| Compound | Band gap (eV) |
|---|---|
| Ce₂Te₃ | 1.2 |
| SrGa₂Te₄ | 0.93 |